Indium oxide (In2O3) (E_g = 2.8 eV) is a semiconductor. Rubidium lanthanum tantalate possesses an energy gap of around 3.88 eV.